Some typical values of the forbidden gap are 0.35 eV for chromium disilicide, 5.1 eV for cadmium metasilicate, 0.6 eV for Mn₄Si₇ and 0.26 eV for ruthenium monosilicide.